It takes 2.66 eV to lift an electron across the bandgap of Sr4V2(Se2O7)3.

CsHfCuSe3 is a semiconductor with a bandgap of approximately 1.2 eV.

Consider RbCuZrSe3, which has a bandgap of 0.95 eV.

Gd4Ti(SeO)4 is characterized by a bandgap of 0.38 eV.

$E_g$(Hf2Se3S) = 1.35 eV.

The accepted value for the bandgap of Cu2CdSnSe4 is around 0.94 eV.